Ag₂BaSnSe₄ is a semiconductor. Its forbidden gap is around 1.42 eV.

Cu₂I₂Se₆'s forbidden gap is approximately 1.95 eV.

TaSe₃ is a metal (E_g = 0 eV).

For PdSe₂, E_g = 0.4 eV.

The valence and conduction bands of Li₂HgSnSe₄ are separated by approximately 1.93 eV.

CuCr₂Se₄ is metallic, so its forbidden gap is 0 eV.

How wide is the forbidden gap in HgGa₂Se₄? It's 1.95 eV.

What is the forbidden gap of TbMo₆Se₈? It has none, as it is a metal.

Consider Ge(SeO₃)₂, which has a forbidden gap of 5.27 eV.

LiH₃(SeO₃)₂'s forbidden gap is about 4.9 eV.